Consider bismuth sulfide bromide (BiSBr), which has a band gap of 1.88 eV.

What is the band gap of Cs1.96K0.04AgBiBr6? It is around 1.75 eV.

What is the band gap of Cs₂TeBr₄I₂? It is 1.73 eV.

Take the band gap of cadmium dibromide (CdBr₂) to be around 4.5 eV.